Table 7. Band gap of some solids
Material	Eg (eV)
C5H6IN3O2	2.53
strontium nickel tungstate	3.17
barium iridium trioxide	0.15
vanadium(V) oxide	2.24
Rb2Ba(MoO4)2	4.4
lutetium orthovanadate	3.8
NiMoO4 (C2/m)	2.2
Ag2ZrF2(SeO3)2	3.12
strontium yttrate	6.1
copper(II) pyrovanadate (Cu2V2O7)	2.2